Pb5Ge3O11 has a band gap of 3.2 eV.

Pb0.97Ge0.03Se is a narrow-gap material whose band gap is around 0.25 eV.

PbTl2 is metallic, so its band gap is 0 eV.

The band gap in PbBr2 amounts to 4.23 eV.

For CsPb2Cl5, the band gap is 4.27 eV.

K2Pb3C3O9F2 possesses a band gap of 4.32 eV.